Band gap
- NaV2O5: 0.9 eV
- Ag2SO4: 3.86 eV
- Na6Si3S8O: 3.57 eV
- Ba3Fe2O5Cu2S2: 1.03 eV